The valence and conduction bands of NaGe3P3 are separated by 2.06 eV. For Na2SnO3, the band gap is 4.2 eV. The accepted value for the band gap of NaCu5S3 is 0.49 eV. NaSnAs has a band gap of 0.65 eV. NaF is characterized by a band gap of about 11.5 eV. The band gap of Na3VS4 is 2.1 eV.